Li3SrMnN3 has a bandgap of around 1.11 eV.

V3PN is a metallic conductor, and has no bandgap.

The bandgap of Ni4Mo is 0 eV, as it is metallic.

MoWC2 is metallic, so its bandgap is 0 eV.

ScMo6S8 is a metal ($E_g$ = 0 eV).

The bandgap of Mo6Se8 is 0 eV, as it is metallic.